Reported measurements

When Al2Pt (Fm-3m, polycrystal) is measured, the unit cell is a = 5.923 Å.
Researchers measured NiB2Mo2 (Immm) and found that its unit cell is a = 3.18 Å, b = 4.55 Å, c = 7.07 Å, 10.23 Å³ per atom.
When KFe1.932Co0.068As2 (I4/mmm) is measured, the unit cell is c = 13.866 Å.
Researchers measured SmBi (Fm-3m) and found that its unit cell is a = 6.362 Å, 32.19 Å³ per atom.